Y3Os8B6 is metallic, so its band gap is 0 eV.

Cs2NaY0.997Ce0.003Br6 is an insulator whose band gap is around 6.16 eV.

Another example is Y2SiO5, with a band gap of about 6.69 eV.

Y5Si3 is metallic, so its band gap is 0 eV.